| Crystal | E_g (eV) |
|---|---|
| RuTe2 | 0.25 |
| URuSn | 0 |
| Ru2UZn20 | 0 |
| NbRuSi | 0 |
| Sr(RuO3)2 | 0.4 |
| CeRu2Ge2 | 0 |
| Ru2Ge3 (high-temperature) | 0.34 |
| ZrRuSi | 0 |
| YB2Ru3 | 0 |
| Nb2Ru3 | 0 |